The band gap is 1.2 eV in CuBi(PSe₃)₂, against 1.1 eV in IrP₂.